Li2HgSnSe4's gap is 1.93 eV.

The conduction band of lithium hexathiohypodiphosphate lies 3.74 eV above its valence band.